CuGa0.95In0.05S2
Gap: 2.41 eV

Na8Pb2(Ge2S6)2
Gap: 2.43 eV

Sr2ScO3CuS
Gap: 3.17 eV

Sn2S3
Gap: 1.1 eV

K3Sm(AsS4)2
Gap: 2.2 eV

Zn3(PS4)2
Gap: 3.3 eV

KAgTeS3
Gap: 2.4 eV

CsDyZnS3
Gap: 3.84 eV

GeS0.46Se0.54
Gap: 1.36 eV

CuFeS2
Gap: 0.53 eV